Table 3. Bandgap of some solids
Material	E_g (eV)
Mo2Ti2AlC3	0
C (diamond)	5.47
C16H22Br6F2N2Sn	2.58
Ti2GeC	0